Measured properties

In the laboratory, GdS (Fm-3m) shows a unit cell of a = 5.56 Å.

According to lab measurements, BaF2 (Fm-3m) has a unit cell of a = 6.2 Å, 19.86 Å³ per atom.

In the laboratory, Cd0.94Ga0.06O (Fm-3m, film) shows a unit cell of a = 4.691 Å.

According to lab measurements, Yb2Ge2Ir (C2/m) has a unit cell of 19.61 Å³ per atom.

According to lab measurements, Cd0.95Au1.05 (Pmma) has a unit cell of a = 4.766 Å, b = 3.151 Å, c = 4.859 Å.

According to lab measurements, NiPt3Rh (Fm-3m) has a unit cell of a = 3.828 Å.

According to lab measurements, Ca21Mn4Sb18 (C2/c, 90 K) has a unit cell of 28.57 Å³ per atom.

In the laboratory, CsAlH8N4 (P4/n) shows a unit cell of a = 7.579 Å, c = 5.375 Å, 11.03 Å³ per atom.

In the laboratory, Ti2CdC (P63/mmc) shows a unit cell of a = 3.099 Å, c = 14.41 Å.

In the laboratory, CH2O (P21, 293 K) shows a unit cell of 7.78 Å³ per atom.

According to lab measurements, AlAs (F-43m) has a unit cell of a = 5.661 Å, 22.67 Å³ per atom.

According to lab measurements, KBF4 (Pnma) has a unit cell of a = 8.1 Å, b = 5.18 Å, c = 6.64 Å, 11.61 Å³ per atom.

In the laboratory, C3H3O2N2 (P21/c, 120 K) shows a unit cell of 9.65 Å³ per atom.

According to lab measurements, H5C4N3O2 (P21/c, 294 K) has a unit cell of 10.30 Å³ per atom.

According to lab measurements, Dy2Ge5Ru3 (P4/mnc, 298 K) has a unit cell of a = 10.927 Å, c = 5.697 Å, 17.01 Å³ per atom.

According to lab measurements, C6H11N2 (P-1) has a unit cell of 8.26 Å³ per atom.